The conduction band of lithium zinc thiophosphate lies around 3.38 eV above its valence band.

ZnPS₃ is a wide-gap material whose band gap is 3.4 eV.

Zn₂PN₃'s band gap is 3.7 eV.

The accepted value for the band gap of cadmium diphosphide (CdP₂) is 2.02 eV.

$E_g$(sodium manganese(II) phosphate) = 5.18 eV.

Rb₄Pb(PSe₄)₂ exhibits a band gap of 2.22 eV.

For molybdenum monophosphide (MoP), the band gap is zero.

Si₄P₄Ru has a band gap of 1.9 eV.

The band gap of MnP₄ (C2/c) is 0.28 eV.

Zinc silicon phosphide exhibits a band gap of around 2.1 eV.